Researchers measured C2H6O2 (P212121, 130 K) and found that its unit cell is a = 5.013 Å, b = 6.915 Å, c = 9.271 Å.
Researchers measured CsHg2Br5 (P21/m) and found that its unit cell is 35.19 Å³ per atom.